Table 8. Band gap of some solids
Material	Eg (eV)
LiCu₃TiTe₄	1.34
CsCe₂CuSe₄	1.55
Eu₂CuO₄	1.7
CuTeCl	1.4
distrontium cuprate	1.5
Cu₂I₂Se₆	1.95